Some typical values of the forbidden gap are 0 eV for NiCo2S4, 0 eV for CoB, 0 eV for ZrCo2Zn20, 0.23 eV for CoSb3, 0 eV for CoBi, 0 eV for Co2Si, 1.38 eV for CuCo2O4, 0 eV for LaCoAsO, 0 eV for PdCoO2 and 0 eV for CoSn.